With a band gap of about 0.6 eV, HfGeTe₄ is a semiconductor. For HfAl₃, the band gap is zero. GeHfIr has no band gap: it is a metal. For HfN, the band gap is zero.